BaIn2O4 is a semiconductor. Its band gap is 2.8 eV. Ba(CuSe)2 (Eg = 1.63 eV) is a semiconductor. Ba2FeBiS5 is a semiconductor whose band gap is approximately 1.28 eV. Barium copper sulfur fluoride (BaCuSF) exhibits a band gap of 3.2 eV. How wide is the band gap in Ba3In2Cu2Se2O5? It's 1.32 eV. Barium fluoride is an insulator. Its band gap is 10.59 eV.